The band gap is 2.7 eV in ZnSe, against 1.57 eV in Cd0.9Zn0.1Te.

It takes 0.4 eV to lift an electron across the band gap of LaZn3P3.

For SrZn2P2, the band gap is about 1.7 eV.

ZnS2 is characterized by a band gap of 2.7 eV.

What is the band gap of Cu2ZnSiS4? It is 3.04 eV.

It takes 2.81 eV to lift an electron across the band gap of Zn3In2S6.

CsZnErSe3 is known to have a band gap of approximately 2.63 eV.

$E_g$(Cd0.908Zn0.092Te) = 1.56 eV.

Na2ZnGe2S6 has a band gap of 3.25 eV.